Measured properties

compound	unit cell (experimental)
BaMn2Sb2 (I4/mmm, powder)	a = 4.42 Å, c = 14.4 Å
YbZn2As2 (P-3m1, powder)	a = 4.16 Å
Sr3GaSb3 (P21/c)	b = 14.51 Å
H2C3Br (P212121, 100 K)	a = 4.04 Å, b = 12.81 Å, c = 26 Å, 14.0 Å³ per atom